Nb
Band-gap energy: 0 eV

LiNb0.55Ta0.45O3
Band-gap energy: 3.97 eV

Nb₄N₃
Band-gap energy: 0 eV

Cs₂Nb₄O₁₁
Band-gap energy: 3.7 eV

Pb₃Nb₂O₈
Band-gap energy: 2.72 eV

NbCu₃Se₄
Band-gap energy: 2.14 eV

CaNbO₂N
Band-gap energy: 2.0 eV

KCa₂Nb₃O₁₀
Band-gap energy: 3.5 eV

MgNb₂O₆
Band-gap energy: 4.2 eV

Nb0.875Ti0.125
Band-gap energy: 0 eV